CaPH3O4 (P21/c) | experimental | unit cell 10.77 Å³ per atom